According to lab measurements, Zn0.90Mg0.10O (P63mc) has a unit cell of a = 3.251 Å, c = 5.205 Å.
In the laboratory, K2GeF6 (P-3m1) shows a unit cell of a = 5.62 Å, c = 4.65 Å, 14.13 Å³ per atom.
In the laboratory, TbCo2B2C (I4/mmm, 295 K) shows a unit cell of c = 10.518 Å.
According to lab measurements, Li2Ni2TeO6 (Cmce, powder) has a unit cell of a = 8.995 Å, b = 5.149 Å, c = 10.163 Å.
According to lab measurements, Li2RhO3 (C2/m, powder, monoclinic honeycomb, low-pressure phase, 300 K) has a unit cell of a = 5.111 Å, b = 8.835 Å, c = 5.1 Å.
In the laboratory, LiCeGe2 (Pnma, 200 K) shows a unit cell of a = 7.816 Å, b = 3.972 Å, c = 10.757 Å, 20.87 Å³ per atom.
In the laboratory, MgV2O5 (Cmcm) shows a unit cell of b = 9.97 Å.
In the laboratory, Ag2ZnMnF7 (Imma) shows a unit cell of c = 7.697 Å.